For Cu3YS3, the band gap is 1.78 eV. NaAsS2 has a band gap of 2.23 eV. The band gap in HgEuSnS4 amounts to 2.14 eV. E_g(manganese disulfide (MnS2)) = 2.0 eV.